formula, source, band gap [eV]
"Ca2CdTeO6 (P21/c, powder, diffuse reflectance)", measured, 3.9
"Sb2S0.03Se2.97 (Pnma, optical transmission)", measured, 1.12
"In0.91Ga0.09As (F-43m, photoluminescence, 10 K)", measured, 0.47
"Sn0.98Na0.02S (Pnma, UV-vis-NIR diffuse reflectance, 300 K)", measured, 1.17